Gap
- RbSn2Br5: 3.08 eV
- Rb3Bi2Br9: 2.62 eV
- Tl2TeBr6: 2.06 eV
- Cs2SnBr4.25Cl1.75: 3.33 eV